Laboratory data

formula & method & highest zone-centre phonon [cm⁻¹] \\
\hline
C3H5N3O4 (Cc) & experiment & 3142 \\